Table 5. Band-gap energy of some solids
Material	Eg (eV)
LaCd3P3	0.73
Rb2InP2S7	3.23
RuPAs	0.8
Li3PO4	8.0
Cu3PSe4	1.35
NiPS3	1.6